Band gap
- CGSe: 1.68 eV
- YVSe2O8: 2.7 eV
- Tl2SnSe3: 1.3 eV
- HfS0.4Se1.6: 1.35 eV